Na₃CuSnSe₄
Band-gap energy: 2.07 eV

Al₂Se₃
Band-gap energy: 3.1 eV

Rb₂MnP₂Se₆
Band-gap energy: 2.41 eV

LaS0.108Se0.892F
Band-gap energy: 2.23 eV